| Material | Band gap (eV) |
|---|---|
| KEuGeS₄ | 1.71 |
| Li₂SrSiS₄ | 3.94 |
| Ag₃PS₄ | 2.43 |
| HgTlS₂ | 1.28 |
| As₂S₃ | 2.5 |
| Ba3In2O5Cu2S1.5Se0.5 | 1.65 |